Consider Ba₃FeS₄Cl, which has a band gap of 1.65 eV. Another example is Cu2CdGeS0.8Se3.2, with a band gap of 1.45 eV. The valence and conduction bands of CdSnSCl₂ are separated by about 2.87 eV. Eu₂ZnGe₂S₆O is known to have a band gap of 2.35 eV. CuCo₂S₄ has a band gap of 0 eV. It is a metal. What is the band gap of Er₂S₃? It is around 2.58 eV. The accepted value for the band gap of Pb₁₄As₆S₂₃ is approximately 1.38 eV. Zn0.1Cd0.9Te0.1S0.9 is characterized by a band gap of 2.16 eV. It takes about 1.39 eV to lift an electron across the band gap of ReSeS. The valence and conduction bands of KInSn₂S₆ are separated by approximately 2.17 eV.